$E_g$(LaS0.513Se0.487F) = 2.35 eV.

LaSbSe2O is a semiconductor with a band gap of 1.0 eV.

For Cu3SbSe3, $E_g$ = 0.95 eV.

For YCuOSe, the band gap is around 2.58 eV.

Take the band gap of Cd4GeSe6 to be 1.77 eV.

La2SnSe5 has a band gap of about 1.65 eV.

K2Cd(SeO3)2 is a wide-gap material with a band gap of 4.77 eV.

Tl6SeI4 is a semiconductor whose band gap is 1.86 eV.

Cs2SnP2Se6's band gap is approximately 2.06 eV.

HfSe2 ($E_g$ = 1.13 eV) is a semiconductor.